Al₂Mg₃ has a gap of 0 eV. It is a metal.

CaMg₂AlN₃ exhibits a gap of 3.54 eV.

For MgAlB₄, the gap is zero.

With a gap of 3.13 eV, AgAlS₂ is a wide-gap material.

Another example is (Al0.11Ga0.89)2O3, with a gap of about 4.88 eV.

Consider AlAs, which has a gap of approximately 2.16 eV.